How wide is the bandgap in CaBi₂Nb₂O₉? It's 3.46 eV.

The valence and conduction bands of Bi₄Br₃IO₄ are separated by approximately 2.02 eV.

What is the bandgap of BiNi? It has none, as it is a metal.

The bandgap in GdBi₂ClO₄ amounts to 2.34 eV.

Bi1.5Sb0.5Te1.7Se1.3 is a narrow-gap material with a bandgap of 0.24 eV.

BaPb0.75Bi0.25O3 is metallic, so its bandgap is 0 eV.

AgBi₃S₅ and Ba3Sn0.87Bi2.13Se8 have bandgaps of 0.6 and 0.79 eV, respectively.

The bandgap of CoBi₃ is 0 eV, as it is metallic.

For Bi₄ClI₃O₄, E_g = 1.81 eV.